compound, source, value [Ga fraction x of the Sb sites]
"CuSbS2 (Pnma, polycrystal): Highest nominal Ga content x in CuSb1-xGaxS2 at which X-ray diffraction showed only the chalcostibite (Pnma) phase, in mechanically alloyed samples sintered at 400 degC. It is a lower bound on the range, not an equilibrium solubility limit: the next composition tried, x = 0.9, had the chalcopyrite structure", measured, 0.2